HfMo₂ is a metal, with no band gap. KHfCuSe₃ is a semiconductor. Its band gap is about 1.3 eV.